NaNbGeO5 (P21/c) by measurement -> unit cell 12.9 Å³ per atom
NiGe (Pnma) by measurement -> unit cell a = 5.38 Å, b = 3.43 Å, c = 5.81 Å, 13.4 Å³ per atom
Cs2KMnC6N6 (P21/c, 85 K) by measurement -> unit cell 21.7 Å³ per atom
ReH8I6N2 (P4/mnc) by measurement -> unit cell a = 7.74 Å, c = 11.64 Å, 20.5 Å³ per atom
La2Fe25P12 (Pbam) by measurement -> unit cell a = 14.76 Å, b = 18.15 Å, c = 3.64 Å, 12.5 Å³ per atom
KSb2 (C2/m, powder, 295 K) by measurement -> unit cell a = 14.18 Å, b = 4.24 Å, c = 7.09 Å
Nd7VSe8O4 (Pbam) by measurement -> unit cell a = 14.34 Å, b = 15.55 Å, c = 3.99 Å, 22.3 Å³ per atom
NaYbS2 (R-3m, rhombohedral alpha-NaFeO2 delafossite, hexagonal setting) by measurement -> unit cell a = 3.9 Å, c = 19.83 Å